Another example is Na2Nb4O11, with a band gap of around 3.6 eV.

Strontium bismuth niobate (E_g = 3.43 eV) is a wide-gap material.

Lithium triniobate (LiNb3O8) is a wide-gap material whose band gap is approximately 3.71 eV.

Os2Nb is a metal, with no band gap.